Reported measurements

- NiS (P63/mmc): Lattice constant a (hexagonal axes, 9 formula units per cell) of NiS in the R3m millerite structure, the polymorph that replaces the NiAs type at low temperature; measured at room temperature: value (experimental) 9.619 A
- ZrGe2 (Cmcm, film): Mean second-shell Zr-Zr distance (+/-0.02 A) in C49 Zr(Ge1-xSix)2 with a fraction x = 0.80 of the Ge replaced by Si: value (experimental) 3.68 A
- GaPO4 (P3121, powder): Lattice constant a of GaPO4 in the low-cristobalite C2221 form instead of the quartz-type P3121 form; the value for the C2221 phase itself, not a difference: value (experimental) 6.9876 A
- CdP2 (P43212): Lattice constant b of the orthorhombic Pna21 polymorph (alpha-CdP2, four formula units per cell), the value itself and not a change from the tetragonal form: value (experimental) 5.408 A
- SrSnO3 (Pnma, film): Average pseudocubic lattice parameter, (a²c)^(1/3), of a 3% La-doped SrSnO3 film with 20% of the Sr replaced by Ca (smaller than the 4.033 Å of the Ca-free film): value (experimental) 4.031 A
- Cs2NiO2 (I4/mmm): Longer (basal) alkali–O distance in the AO5 pyramid with all Cs replaced by Rb (Rb2NiO2, x = 1), down from 3.14 Å in Cs2NiO2: value (experimental) 2.97 A
- In2O3 (Ia-3, nanostructure): Increase of the cubic lattice constant of In2O3 on doping with Ce at 11 at% of the cations, relative to undoped In2O3 made the same way (positive means expansion): value (experimental) 0.05 A
- CoSi (P213): Nearest-neighbour Co-Ge bond length at Ge substituting for Si in CoSi0.98Ge0.02 (Co-Si is 2.33 A in undoped CoSi): value (experimental) 2.38 A
- C5H12O4 (I-4): Lattice constant c (normal to the hydrogen-bonded sheets) of tetragonal (I-4) pentaerythritol under a pressure of 1.15 GPa, down from 8.733 A at 0.1 MPa and 291 K: value (experimental) 8.267 A
- Sr3Ti2O7 (I4/mmm, film, 41 nm): Out-of-plane lattice constant c (absolute value, +/-0.05 A) of a 41 nm (001) Sr3Ti2O7 film grown epitaxially on (001) SrTiO3, which is almost lattice matched (nominal tensile misfit about +0.1%, estimated from the usual lattice constants); equal within error to the bulk 20.38 A that the source quotes: value (experimental) 20.35 A
- ZrGe2 (Cmcm, film): Mean second-shell Zr-Zr distance (+/-0.02 A) in C49 Zr(Ge1-xSix)2 with a fraction x = 0.68 of the Ge replaced by Si: value (experimental) 3.69 A
- BaTiO3 (R3m, film): Mean out-of-plane spacing per perovskite cell, from the one superlattice reflection seen, of a symmetric (001) BaTiO3/BaZrO3 superlattice with 6.67 nm of BaTiO3 and 6.65 nm of BaZrO3 per period (about 16 cells of each); between bulk BaTiO3 (a = 3.992 A, c = 4.036 A) and bulk BaZrO3 (4.192 A): value (experimental) 4.084 A
- KBe2BO3F2 (R32, 291.4 K): Lattice constant a (hexagonal axes) of the centrosymmetric R-3c polymorph of KBe2BO3F2 at 291.4 K (the value itself, not a difference from the usual R32 phase): value (experimental) 4.4201 A
- RuO2 (P42/mnm, powder): Mean Mn-O bond length (six neighbours) around Mn on the Ru site of rutile RuO2 with 53% of the Ru replaced by Mn; Ru-O in undoped RuO2 is 1.971 A in the same work: value (experimental) 1.8959 A
- CeO2 (Fm-3m, powder, 295 K): Mean Nd–O first-shell distance around Nd on the Ce site in CeO2 with 10 mol% Nd and compensating oxygen vacancies (longer than the mean Ce–O distance of 2.3589 Å in the same sample): value (experimental) 2.483 A
- Ru (Fm-3m, nanostructure): Lattice constant c of Ru nanoparticles in the hcp structure instead of fcc: value (experimental) 4.3054 A
- AlPO4 (P3121): Lattice constant b of low-cristobalite AlPO4 (C2221, 4 formula units per cell), the value itself and not a difference; berlinite (3 formula units per cell) has a = 4.944 A and c = 10.950 A: value (experimental) 7.082 A
- InP (F-43m): Ga-P nearest-neighbour bond length in In0.70Ga0.30P (30% of the In replaced by Ga); the same study finds 2.342 A in pure GaP and 2.531 A for In-P in pure InP: value (experimental) 2.363 A
- CeO2 (Fm-3m): Ce-O nearest-neighbour bond length in CeO2 with 10% of the Ce replaced by La: value (experimental) 2.344 A
- BeO (P63mc): Lattice constant c of wurtzite BeO under a hydrostatic pressure of 2.2 GPa (the absolute value, not the change): value (experimental) 4.3614 A
- Cr (Im-3m, powder): Lattice constant of the bcc Cr phase saturated with Y at 1200 °C (excess Y remains a separate phase). It equals that of pure Cr within the ±0.0001 Å error, so no expansion is seen; the author infers that at most about 0.005 at.% Y dissolves: value (experimental) 2.8848 A
- AgSbTe2 (P4/mmm, 293 K): Lattice constant a (hexagonal axes) of AgSbTe2 refined in the cation-ordered R-3m structure at 293 K, one of several ordered models that fit the X-ray data: value (experimental) 4.2898 A
- Nb3Sn (Pm-3n, polycrystal): Distance from a Ti dopant on the Nb site to its 8 Nb neighbours in adjacent chains, in Nb3Sn with 1.73 at.% Ti and 23.4 at.% Sn (that Nb-Nb distance in undoped Nb3Sn by the same method: 3.241 Å): value (experimental) 3.25 A
- Ca2N (R-3m, powder, 295 K): Lattice constant c (hexagonal axes, three layers per cell) of layered R-3m Ca2N compressed to 4.1 GPa at room temperature (the value itself, not a change): value (experimental) 18.114 A